Table 4. Energy gap of some solids
Material	Eg (eV)
RbEuAsS₃	2.0
Rb₂AgPS₄	2.6